lanthanum oxyiodide (LaOI)
Band gap: 4.82 eV

strontium magnesium tungstate (Sr₂MgWO₆)
Band gap: 3.6 eV

bismuth nickelate (BiNiO₃)
Band gap: 1.1 eV

distrontium divanadate
Band gap: 2.97 eV

neodymium orthoferrite
Band gap: 2.06 eV

La₂TiZnO₆
Band gap: 3.9 eV

NaYbO₂
Band gap: 4.5 eV

Sr0.93La0.07TiO3
Band gap: 3.15 eV

gadolinium chromite (GdCrO₃)
Band gap: 3.21 eV

Mg₃Al₂Si₃O₁₂
Band gap: 8.7 eV